| Material | E_g (eV) |
|---|---|
| indium(III) hydroxide (In(OH)₃) | 5.15 |
| LaMg0.6667Ta0.3333O3 | 4.6 |
| Ba₂LaBiO₆ | 1.6 |
| Na₂La₂Ti₃O₁₀ | 3.5 |